| compound | thermal conductivity [W/(m K)], experimental |
|---|---|
| GeO2 (P42/mnm, film, 1100 nm, along c, 300 K) | 52.9 |
| Hf3Ni(CuS4)2 (Fd-3m, 298 K) | 0.79 |
| MgSiN2 (Pna21, polycrystal, 300 K) | 23 |
| VCu3Se4 (P-43m, polycrystal, 99% dense, subtracted, 323 K) | 7.07 |